How wide is the band gap in EuC₄O₄? It's approximately 2.64 eV. What is the band gap of yttrium sesquicarbide (Y₂C₃)? It has none, as it is a metal.